Zr₃Tl is a metal (Eg = 0 eV). Tl₂Ge₂S₅ has a band gap of 2.6 eV. Consider TlS₂, which has a band gap of around 1.4 eV. Consider Tl0.8In0.8Sn0.2Se2, which has a band gap of 1.79 eV. For Tl₂SnS₃, the band gap is 1.44 eV. UTl₃ has a band gap of 0 eV. It is a metal.